Na₂H₃C₃N₃O₄ has a 5.06 eV band gap. Hg₂Na is a metal ($E_g$ = 0 eV). It takes approximately 4.95 eV to lift an electron across the band gap of NaH₃(SeO₃)₂. Sodium tetrathiostannate (Na₄SnS₄) possesses a band gap of 3.25 eV. Na₂Ga₂GeS₆'s band gap is around 3.29 eV. How wide is the band gap in NaLa(WO₄)₂? It's around 4.07 eV.